IrO2 (P42/mnm, for the 4f7/2 line, counted from the Fermi level, by Al Kα x-ray photoemission, on a polycrystal, for Ir) by measurement -> core-level binding energy 61.8 eV
SrTiO3 (Pm-3m, for the 3d5/2 line, counted from the valence band's top, by x-ray photoemission, on a Nb-doped single crystal, for Sr) by measurement -> core-level binding energy 130.54 eV